CdIn₂Se₄ (α)
Forbidden gap: 1.51 eV

Cd₃Se₃O₁₀
Forbidden gap: 4.39 eV

SrCdSnSe₄
Forbidden gap: 1.54 eV

CdTl₂Se₄
Forbidden gap: 0.84 eV